The bandgap is 0 eV for La₂IOs₂, 3.71 eV for LiLaSiS₄, 0 eV for LaPt₃P and 2.79 eV for LaBi₂ClO₄.